Band gap
- Zn3Ta2O8: 4.5 eV
- Tb2Al3Si2: 0 eV
- TbO2: 2.0 eV
- PbTb2Te4: 0.49 eV
- TbTaO4: 4.0 eV
- Cu3TbS3: 1.62 eV
- KTbSe4: 1.65 eV
- SrTb2S4: 2.88 eV
- TbCrO3: 3.27 eV
- RbTb2CuSe4: 1.62 eV